For Sr3.00N0.97O0.050Bi1.060, Eg = 0.89 eV. Sr3Sc2Ag2Se2O5 exhibits a forbidden gap of 2.4 eV.